Laboratory data

compound & method & unit cell \\
\hline
Cs4PbBr6 (R-3c, powder, trigonal zero-dimensional halide, hexagonal setting, 298 K) & experiment & a = 13.719 Å, c = 17.308 Å \\